For Al(FeB)2, the gap is zero. The valence and conduction bands of Fe2TiO4 are separated by 2.12 eV. Ca2FeClO3 is characterized by a gap of about 2.19 eV. What is the gap of FeGeU? It has none, as it is a metal. FeGa2.466Al0.534's gap is 0.35 eV. What is the gap of FeGe2? It has none, as it is a metal.